SbF₃ exhibits a band gap of approximately 4.3 eV. NbO₂F (Eg = 3.2 eV) is a wide-gap material. AgF (Eg = 2.8 eV) is a semiconductor. Take the band gap of Sn₃PO₅F to be 3.62 eV. CdF₂ is characterized by a band gap of about 8.0 eV. NaSb₃F₁₀ is known to have a band gap of 5.0 eV. It takes 2.08 eV to lift an electron across the band gap of CeSF. The accepted value for the band gap of CsF is approximately 9.9 eV. KCaF₃ is characterized by a band gap of 10.86 eV. InF₃ has a band gap of approximately 8.2 eV.